Some typical values of the forbidden gap are 4.35 eV for Si3(BiO3)4, 0.17 eV for Mn(BiTe2)2, 0 eV for Ti3Bi and 0.3 eV for Eu(MgBi)2.